Ba3Sc1.5In0.5O5Cu2S2's gap is about 2.8 eV.

How wide is the gap in copper indium disulfide (CuInS2)? It's 1.53 eV.